Measured properties

compound	value (lab-measured) [MPa/K]
PbF2 (Fm-3m): Approximate slope with temperature of the pressure at which fluorite (beta) PbF2 changes to the orthorhombic (alpha, Pnma) form on compression (negative means less pressure is needed when hotter)	-3.6